With a bandgap of approximately 9.0 eV, diboron trioxide (B2O3) is an insulator.

Consider Li2PdO3, which has a bandgap of 2.29 eV.

Bi3SbO7 has a 2.71 eV bandgap.

$E_g$(molybdic anhydride (MoO3)) = 3.0 eV.

How wide is the bandgap in sodium vanadium trioxide? It's 3.1 eV.

For Nd2SO2, the bandgap is around 4.28 eV.

Tungstyl chloride (WO2Cl2) has a wider bandgap (2.8 eV) than Sm4Se3O4 (1.9 eV).

Consider Gd2InSbO7, which has a bandgap of 2.9 eV.

Take the bandgap of Ca3SiO to be 0.87 eV.